Experimental results

compound & method & value [cm-1] \\
\hline
NiS2 (Pa-3, 312 K): Frequency of the Ag stretching mode of the mixed S-Se dimers that Se creates, in NiS1.77Se0.23 at 312 K; the S-S dimers' Ag stretch in the same crystal is higher, at 471.74 cm-1 & experiment & 395.87 \\
InSb (F-43m): LO phonon frequency (not a shift) of the main reststrahlen band in InSb with 5% of the Sb replaced by As; reported as similar to that of pure InSb & experiment & 195 \\
CaF2 (Fm-3m, 300 K): Frequency of the highest observed Raman mode (Ag) of CaF2 after the change from fluorite to cotunnite (Pnma), at 10.1 GPa and 300 K; fluorite's single Raman mode is at 323.0 cm-1 at 1 bar & experiment & 433.4 \\
Mg2Si (Fm-3m, 295 K): Frequency of the Raman-active F2g phonon of Mg2Si with 0.40 at% Sb (taken to replace Si, not Mg) at room temperature, down from 258.7 cm-1 in the undoped crystal & experiment & 257.7 \\
GeBi4Te7 (P-3m1): Frequency of the lowest of three observed Raman modes under a pressure of 1.2 GPa; it moves to higher wavenumber as pressure rises & experiment & 62 \\
HfN (Fm-3m): Lower acoustic-band Raman peak (transverse Hf vibrations near the zone boundary) under 21 GPa of compression without a pressure medium; up from 125 cm-1 at zero pressure & experiment & 146 \\
GaSb (F-43m, film, 295 K): Room-temperature wavenumber of the Bi-induced Raman peak assigned to the Ga-Bi vibration (unresolved LO+TO) in GaSb1-xBix with x = 0.058 to 0.106; the peak is absent in pure GaSb & experiment & 185 \\
SiO2 (P3121): Frequency of the lowest A1 Raman line of alpha-quartz with 93.3% of Si replaced by Ge, at room temperature; down from 204.2 cm-1 in pure SiO2, and above the 163.2 cm-1 of pure GeO2 & experiment & 171 \\
GaP (F-43m): Approximate optical ionisation energy of the isolated Te donor on the P site in GaP: depth of its ground state below the conduction-band minimum, at dilute doping & experiment & 740 \\
C6H6 (Pbca, film): Position of the lower component of the first strong vibronic exciton absorption doublet (0-0 plus an E2g vibration; not the band gap) in a very thin crystal strongly strained in its plane by cooling in contact with quartz (tensile, from the expansion mismatch; amount of strain and crystal face not stated). It lies at 38351 cm-1 in the unstressed crystal, so the strain shifts it to lower energy & experiment & 38335 \\
NiO (R-3m, film, 15 K): Frequency at about 15 K of the upper TO phonon of NiO (polarised perpendicular to the antiferromagnetic [111] axis) under 0.36% biaxial compressive strain in the cubic (001) plane; a relaxed film gives 404.5 cm-1 & experiment & 414.4 \\
GaP (F-43m, 300 K): Frequency of the AlP-like zone-centre TO mode that appears when Al replaces Ga in Ga1-xAlxP; approximate, and only weakly dependent on x from 0.15 to 0.80 & experiment & 442 \\